VO2
Band gap: 0.65 eV

HfV2Ga4
Band gap: 0 eV